The gap in CsAgPSe3 amounts to 2.55 eV. HfS1.2Se0.8 and Li0.5Ag0.5GaSe2 have gaps of 1.66 and 2.2 eV, respectively. For Gd2SeO2, the gap is 3.6 eV.